Band gap
- dysprosium orthochromite: 3.28 eV
- TlErP₂Se₆: 2.13 eV
- Er₂Fe₃Si₅: 0 eV
- erbium chromite: 3.28 eV
- LaErS₃: 1.6 eV
- ErPd₂Sn: 0 eV
- ErPdSb: 0.28 eV
- ErMo₆S₈: 0 eV
- SrEr₂S₄: 3.54 eV
- CsZnErSe₃: 2.63 eV